| Material | Gap (eV) |
|---|---|
| EuGa2Te4 | 1.1 |
| AgTe | 0.73 |